How wide is the bandgap in Zn₄B₆O₁₂Se? It's 4.42 eV.

K₃Ta₃B₂O₁₂ (E_g = 4.0 eV) is a wide-gap material.